Table 6. Bandgap of some solids
Material	Eg (eV)
Ag₂ZnSiS₄	3.28
Cu2.06Zn1.02Ge0.57Si0.41Se4	1.54
zinc silicon diphosphide (ZnSiP₂)	2.1
LaPt₃Si	0
gadolinium disilicide	0
MgY₆Si₂S₁₄	2.26
magnesium silicon arsenide	1.83
CeFe₉Si₄	0
UIrSi₃	0
dinickel silicide (Ni₂Si)	0